LaSi is metallic, so its band gap is 0 eV.

SiP2 (E_g = 2.0 eV) is a semiconductor.

W3Si is a metallic conductor, and has no band gap.

Cu2BaSiSe4's band gap is around 2.62 eV.

Consider CdSiP2, which has a band gap of around 2.2 eV.

The band gap in MgY6Si2S14 amounts to 2.26 eV.